Cs2SnCl2.57Br3.43 possesses a bandgap of approximately 3.51 eV. The bandgap in Te₃Cl₂ amounts to 1.52 eV. Cs₃Bi₂I₆Cl₃ is a semiconductor with a bandgap of around 2.07 eV. With a bandgap of 3.1 eV, Ba1.724H2.447Cl is a wide-gap material. Consider Y₂Cl₃, which has a bandgap of approximately 1.14 eV. The bandgap of Cs₂PtCl₆ is 2.16 eV. RhTeCl is a semiconductor whose bandgap is 0.7 eV. How wide is the bandgap in Rb₂CuCl₂Br₂? It's approximately 1.88 eV. CuAlCl₄'s bandgap is about 4.39 eV. The bandgap of InSb₂S₄Cl is around 1.8 eV.